Table 6. Gap of some solids
Material	Eg (eV)
Zn0.51Ga0.49N0.49O0.51	2.65
ZnGa2GeN4	3.02
C8H6Cl2N2	3.8
MnCN2	3.4